Ga0.995B0.005Se
Forbidden gap: 1.96 eV

Ir2Ga9
Forbidden gap: 0 eV

GaNb4S8
Forbidden gap: 0.13 eV

In0.82Ga0.18As
Forbidden gap: 0.54 eV

Cu0.665Ga0.635Ge0.36S2
Forbidden gap: 2.28 eV

TlGaSn2Se6
Forbidden gap: 1.86 eV

LiGaSiS4
Forbidden gap: 4.11 eV

LuGa3
Forbidden gap: 0 eV

GaAs0.2Sb0.8
Forbidden gap: 0.68 eV

HgGa2S4
Forbidden gap: 2.84 eV